NaOsO3 is a narrow-gap material. Its band gap is 0.1 eV. Nd4Se3O4 (E_g = 1.87 eV) is a semiconductor. C3H7NO2S exhibits a band gap of 4.68 eV. NaCu2O2 is a semiconductor whose band gap is 2.25 eV. Another example is ScV0.6P0.4O4, with a band gap of about 3.2 eV. How wide is the band gap in Ti4O7? It's around 0.25 eV.